It takes 3.15 eV to lift an electron across the energy gap of Ca₂GeGa₂S₆O. Going from Sr2Ni0.8Zn0.2TeO6 to Cd₃Se₃O₁₀, the energy gap rises from 3.76 eV to 4.39 eV. The energy gap of BaGeOS₂ is 4.43 eV.